The conduction band of Ba2InSbSe5 lies around 1.92 eV above its valence band. The forbidden gap of CeSb2 is 0 eV, as it is metallic.